Going from LiAg3(RuO3)2 to RuS1.95, the band gap rises from 0.1 eV to 1.36 eV. For Sr(RuO3)2, Eg = 0.4 eV. It takes approximately 0.5 eV to lift an electron across the band gap of RuSbTe. LaRuSi3 has a band gap of 0 eV. It is a metal. The valence and conduction bands of ruthenium tetraphosphide (RuP4) are separated by about 0.38 eV. Ru2Y has no band gap: it is a metal. RuTi has no band gap: it is a metal. PuRu2 is a metal (Eg = 0 eV). Sn7Ru3 has no band gap: it is a metal.